Some typical values of the energy gap are 2.08 eV for Ca3Fe2Cl2O5 and 2.0 eV for Ga0.25Al0.75As.